Ti₃Sb
Band-gap energy: 0 eV

EuZn₂Sb₂
Band-gap energy: 0.45 eV